Al₂S₃ is a wide-gap material whose bandgap is around 4.1 eV.

K₁₀Zn₄Ge₄S₁₇ is known to have a bandgap of about 3.34 eV.

The bandgap of ScCuS₂ is 2.05 eV.

The bandgap of KBi₃S₅ is around 1.26 eV.

Consider LaFS0.51Se0.49, which has a bandgap of 2.35 eV.

How wide is the bandgap in SnS0.8Se1.2? It's approximately 1.53 eV.

ZnBaOS possesses a bandgap of 3.9 eV.

E_g(K₃Ta₂S₁₁) = 2.21 eV.

BiSBr's bandgap is about 1.88 eV.

Ba₂FeBiS₅ is a semiconductor with a bandgap of around 1.28 eV.